Task: give the experimental result for HfPd (Cmcm, polycrystal).
Answer: unit cell a = 3.33 Å, b = 10.34 Å, c = 4.29 Å

Q: What unit cell has been measured for C5H9O3N (P21/c, 295 K)?
A: 8.6 Å³ per atom.

Task: give the experimental result for Ti0.95Hf0.05O2 (I41/amd, nanostructure).
Answer: unit cell a = 3.8 Å, c = 9.56 Å

Task: give the experimental result for AsS (C2/c, 298 K).
Answer: unit cell a = 9.96 Å, b = 9.31 Å, c = 8.87 Å

Task: give the experimental result for Rb2SbCl3F2 (P-1).
Answer: unit cell 26.1 Å³ per atom

Q: What unit cell has been measured for TlFeSe2 (C2/m)?
A: a = 11.97 Å, b = 5.49 Å, c = 7.11 Å.

Task: give the experimental result for LiMg2Ga (Fm-3m).
Answer: unit cell a = 6.57 Å, 17.7 Å³ per atom

Q: What unit cell has been measured for Rb2U3Te2O14 (P-1)?
A: 17.5 Å³ per atom.

Task: give the experimental result for LiGaSi2O6 (P21/c, 125 K).
Answer: unit cell 10.0 Å³ per atom

Task: give the experimental result for PdSb2 (Pa-3).
Answer: unit cell a = 6.46 Å

Task: give the experimental result for C6H4NO2 (P-1, 298 K).
Answer: unit cell 9.8 Å³ per atom

Q: What unit cell has been measured for ThNi (Pnma)?
A: a = 14.15 Å, b = 4.29 Å, c = 5.7 Å, 21.6 Å³ per atom.

Task: give the experimental result for GdInCu2 (Fm-3m).
Answer: unit cell a = 6.64 Å, 18.3 Å³ per atom

Task: give the experimental result for MnSbSe2I (C2/m, 153 K).
Answer: unit cell 27.2 Å³ per atom

Task: give the experimental result for CuAl0.4Ga0.6Te2 (I-42d).
Answer: unit cell a = 5.98 Å, c = 11.93 Å

Q: What unit cell has been measured for Sc2CrB2Rh5 (P4/mbm)?
A: a = 9.34 Å, c = 3.06 Å, 13.3 Å³ per atom.

Q: What unit cell has been measured for SrUSe2O8 (P-1)?
A: 16.2 Å³ per atom.

Q: What unit cell has been measured for Bi0.99Pb0.02Te (P-3m1)?
A: a = 4.42 Å, c = 24.05 Å.

Q: What unit cell has been measured for NdMn1.4Co0.6Si2 (I4/mmm, ThCr2Si2-type tetragonal, 300 K)?
A: a = 3.99 Å, c = 10.31 Å.

Task: give the experimental result for Ti0.964Ga0.036O2 (I41/amd, film).
Answer: unit cell a = 3.78 Å, c = 9.5 Å

Q: What unit cell has been measured for Bi2Sb2(TeSe)3 (R-3m)?
A: a = 4.22 Å.

Q: What unit cell has been measured for Zn0.85Co0.15O (P63mc)?
A: a = 3.25 Å, c = 5.2 Å.

Task: give the experimental result for KFe2As2 (I4/mmm, powder, 1.7 K).
Answer: unit cell a = 3.83 Å, c = 13.78 Å

Q: What unit cell has been measured for Na2NpO4 (Pbam, 295 K)?
A: a = 9.71 Å, b = 5.73 Å, c = 3.46 Å.